Consider PdSe, which has a band gap of approximately 0.2 eV.

Nb₃Se₄ is a metal, with no band gap.

The accepted value for the band gap of In₂Se₃ (R3m) is 1.35 eV.

RbH₃(SeO₃)₂ is a wide-gap material. Its band gap is 4.84 eV.

The valence and conduction bands of Pb₂TiOF(SeO₃)₂Cl are separated by about 3.34 eV.

Cu2ZnSnS1.84Se2.16 (Eg = 1.27 eV) is a semiconductor.

The valence and conduction bands of Pb0.91Ge0.09Se are separated by approximately 0.28 eV.

Cu₂BaSiSe₄ is known to have a band gap of approximately 2.62 eV.

Going from Ba₂GaSe₄ to CaSe, the band gap rises from 1.63 eV to 3.85 eV.